Measurements on Ba5Nb4O15 (P-3m1, nanostructure, diffuse reflectance) yield a smallest direct gap of 4.3 eV.

Measurements on SmN (Fm-3m, film, rock salt, optical reflection and transmission, 300 K) yield a smallest direct gap of 1.0 eV.